Table 2. Band gap of some solids
Material	$E_g$ (eV)
barium bismuth niobate	3.3
Ba₃ScInO₅Cu₂S₂	2.41
CsBa₂Nb₃O₁₀	3.25
BaPt₂Sb₂	0